Reported measurements

Task: give the experimental result for KCrClO3 (P21/c, 293 K).
Answer: unit cell 19.1 Å³ per atom

Task: give the experimental result for Nb1.014Cr1.986 (Fd-3m).
Answer: unit cell a = 7 Å

Q: What unit cell has been measured for C4H9O3N (P212121, 100 K)?
A: a = 5.42 Å, b = 9.17 Å, c = 11.47 Å, 8.4 Å³ per atom.

Q: What unit cell has been measured for Cs1.95Sn0.95In0.05I5.9 (Fm-3m, doped, cubic vacancy-ordered double perovskite)?
A: a = 11.65 Å.

Q: What unit cell has been measured for Mg0.997Al1.998Cr0.002Zn0.003O4 (Fd-3m)?
A: a = 8.08 Å.

Task: give the experimental result for Cu3As2O8 (P21/c).
Answer: unit cell 11.4 Å³ per atom

Task: give the experimental result for Sr2TiO3F2 (P4/nmm, powder).
Answer: unit cell a = 3.8 Å, c = 15.51 Å

Q: What unit cell has been measured for CsYbS2 (P63/mmc)?
A: c = 15.93 Å.

Q: What unit cell has been measured for Na4I2O (I4/mmm, powder)?
A: a = 4.68 Å, c = 16.02 Å.

Q: What unit cell has been measured for DyMg (Pm-3m)?
A: a = 3.79 Å, 27.1 Å³ per atom.

Task: give the experimental result for ErTiGe (P4/nmm).
Answer: unit cell a = 4.01 Å, c = 7.54 Å, 20.2 Å³ per atom

Q: What unit cell has been measured for K2TbF6 (C2/c)?
A: 14.9 Å³ per atom.

Q: What unit cell has been measured for ZnFeV4O8 (Fd-3m)?
A: a = 8.41 Å.

Q: What unit cell has been measured for C12H4Br2I2O2S4 (P-1, 300 K)?
A: a = 7.01 Å, b = 7.57 Å, c = 9.7 Å.

Task: give the experimental result for C5H11O2NS (C2/c, 105 K).
Answer: unit cell 9.1 Å³ per atom

Task: give the experimental result for Zn4B6O13 (I-43m).
Answer: unit cell a = 7.48 Å, 9.1 Å³ per atom

Task: give the experimental result for HfAl2 (P63/mmc).
Answer: unit cell a = 5.25 Å, c = 8.68 Å

Task: give the experimental result for HfFe2Si2 (Pbcm, powder, orthorhombic HfFe2Si2 type).
Answer: unit cell a = 7.45 Å, b = 7.05 Å, c = 5.06 Å

Q: What unit cell has been measured for Cu1.2Sn (P63/mmc)?
A: a = 4.19 Å, c = 5.09 Å.

Q: What unit cell has been measured for Dy3Ni6Si2 (Im-3m, powder)?
A: a = 8.76 Å.

Task: give the experimental result for VF4 (P21/c).
Answer: unit cell 12.8 Å³ per atom

Task: give the experimental result for KGdTe4 (P4/nbm).
Answer: unit cell a = 6.84 Å

Task: give the experimental result for C12H8CoN10 (C2/m, 293 K).
Answer: unit cell 12.2 Å³ per atom

Task: give the experimental result for AgBiSCl2 (Cmcm, orthorhombic Cmcm).
Answer: unit cell a = 3.97 Å, b = 13.71 Å, c = 8.82 Å

Task: give the experimental result for Sr(ZnGe)2 (I4/mmm, powder).
Answer: unit cell a = 4.39 Å, c = 10.63 Å

Q: What unit cell has been measured for Sr2MnGe2S6O (P-421m, 293 K)?
A: a = 9.52 Å, c = 6.2 Å, 23.4 Å³ per atom.

Q: What unit cell has been measured for GdAgSe2 (I41md)?
A: c = 12.45 Å.

Task: give the experimental result for H9C4N (Pbca, 165 K).
Answer: unit cell a = 5.31 Å, b = 10.69 Å, c = 16.27 Å, 8.3 Å³ per atom

Task: give the experimental result for TbCu3(OH)6Cl3 (P-3m1, powder, trigonal kagome layered, 300 K).
Answer: unit cell a = 6.79 Å, c = 5.62 Å

Q: What unit cell has been measured for P3Pb5IO12 (P63/m)?
A: a = 9.91 Å, c = 7.48 Å, 15.2 Å³ per atom.

Q: What unit cell has been measured for MgSiO3 (P21/c, powder, 299 K)?
A: a = 9.61 Å, b = 8.81 Å, c = 5.17 Å.

Q: What unit cell has been measured for PH3O4 (P212121, 295 K)?
A: a = 4.57 Å, b = 8.37 Å, c = 14.18 Å, 8.5 Å³ per atom.